The band gap of Tl2Hg3Se4 is approximately 1.57 eV.

It takes 3.3 eV to lift an electron across the band gap of BaBi4Ti4O15.

For TiNi2Sn, the band gap is zero.

What is the band gap of Ti6Sn5? It has none, as it is a metal.

E_g(BaLa4Ti4O15) = 3.85 eV.

The accepted value for the band gap of LiCu3TiSe4 is 1.86 eV.

Rb2TiCu2S4 is a semiconductor whose band gap is around 2.19 eV.

Ti(SnO2)2 is characterized by a band gap of around 1.5 eV.

Bi6Fe2Ti3O18 possesses a band gap of approximately 2.5 eV.

TiSi2 is metallic, so its band gap is 0 eV.